| Crystal | Eg (eV) |
|---|---|
| SrPtGe₃ | 0 |
| SrCuSF | 3.1 |
| Ba₂SrSc₂Cu₂S₂O₅ | 3.12 |
| Sr₂Ta₂O₇ | 4.6 |
| SrCl₂ | 7.5 |
| Ag₂SrSiS₄ | 2.08 |
| Sr | 0 |
| SrIr₄In₂Ge₄ | 0.25 |
| Sr₃B₆Rh₈ | 0 |
| SrIBr | 5.7 |